Experimental results

## Tb4Co2Mg3 (P2/m)
Measured results
unit cell: a = 7.504 Å, b = 3.729 Å, c = 8.195 Å

## CsAg2I3 (Pnma)
Measured results
unit cell: a = 13.74 Å, b = 6.23 Å, c = 11.08 Å, 39.52 Å³ per atom

## Zr0.9679Ba0.0321O2 (P42/nmc, nanostructure, 295 K)
Measured results
unit cell: a = 3.605 Å, c = 5.158 Å

## Rb2BiCl5O20 (P-1)
Measured results
unit cell: 15.50 Å³ per atom

## SrPt4As6 (C2/c)
Measured results
unit cell: c = 11.945 Å

## Bi0.6Sb1.4Te3 (R-3m)
Measured results
unit cell: a = 4.303 Å, c = 30.43 Å

## YNi5 (P6/mmm)
Measured results
unit cell: a = 4.883 Å, c = 3.967 Å, 13.65 Å³ per atom

## Li2B2Se5 (C2/c)
Measured results
unit cell: 18.25 Å³ per atom